Reported measurements

composition & method & value [Fe fraction x on the B site] \\
\hline
SrFeO3 (Pm-3m, polycrystal): Lowest Fe fraction on the Fe-rich side of SrMn1-xFexO3 at which antiferromagnetic order is still seen (10% of Fe replaced by Mn); with 20 to 40% Mn only spin-glass behaviour is seen & experiment & 0.9 \\